Values from experiment

composition	unit cell (measured)
La2In8Ir (P4/mmm, 293 K)	a = 4.706 Å, c = 12.312 Å, 24.79 Å³ per atom
C9H5NS6 (P-1, 293 K)	15.10 Å³ per atom